| Material | $E_g$ (eV) |
|---|---|
| InSb₂S₄Cl | 1.8 |
| NdSF | 2.6 |
| Mg(ScS₂)₂ | 3.0 |
| YbS | 1.0 |
| PbTe0.45Se0.35S0.2 | 0.34 |
| LaSb | 0 |